Rhodium diphosphide has a 1.0 eV bandgap.

LaRhGe3 has a bandgap of 0 eV. It is a metal.

For YRh3B, the bandgap is zero.

C2ReW has a bandgap of 0 eV. It is a metal.

Hf5Re24 is a metallic conductor, and has no bandgap.

How wide is the bandgap in rhenium disilicide? It's 0.13 eV.

MoRe is metallic, so its bandgap is 0 eV.

For Ta2Re3, the bandgap is zero.

Re2Sc has no bandgap: it is a metal.

For VRe3, the bandgap is zero.